{"formula": "NiH2SO5 (C2/c)", "source": "measured", "unit cell": "9.50 Å³ per atom"}
{"formula": "AgAlTe2 (I-42d)", "source": "measured", "unit cell": "c = 11.85 Å"}
{"formula": "KBF4 (Pnma)", "source": "measured", "unit cell": "a = 8.659 Å, b = 5.48 Å, c = 7.03 Å, 13.90 Å³ per atom"}
{"formula": "Ga9Rh2 (Pc)", "source": "measured", "unit cell": "b = 6.412 Å"}
{"formula": "C17H20N2O (P1, 123 K)", "source": "measured", "unit cell": "9.03 Å³ per atom"}
{"formula": "SbPOCl8 (Pnma)", "source": "measured", "unit cell": "a = 16.42 Å, b = 8.06 Å, c = 8.93 Å, 26.86 Å³ per atom"}
{"formula": "C6H4ON2Cl2 (C2/c, 298 K)", "source": "measured", "unit cell": "12.30 Å³ per atom"}
{"formula": "IrPt (Fm-3m)", "source": "measured", "unit cell": "a = 3.877 Å"}
{"formula": "CsGaSe2 (C2/c, powder, 295 K)", "source": "measured", "unit cell": "a = 7.651 Å, b = 12.552 Å, c = 6.17 Å"}
{"formula": "GaPO4 (P3121, 173 K)", "source": "measured", "unit cell": "a = 4.873 Å, c = 11.032 Å, 12.60 Å³ per atom"}
{"formula": "PWO5 (Pnma)", "source": "measured", "unit cell": "a = 11.188 Å, b = 5.228 Å, c = 6.558 Å"}
{"formula": "ZnTe (F-43m, powder, zinc blende (ZnTe-I))", "source": "measured", "unit cell": "a = 6.106 Å"}